Table 1. Band gap of some solids
Material	E_g (eV)
bismuth monobromide (BiBr)	0.22
CsBi₂	0
Bi₁₂SnO₂₀	2.86
HgBi₂S₄	1.41
BiRhO₃	1.3
Bi₃Re₃O₁₁	0
GdFe₂BiO₆	1.8
BiB₂O₄(OH)	4.28
Hg₃Bi₂S₂Cl₈	3.26
caesium bismuthide (Cs₃Bi)	0.5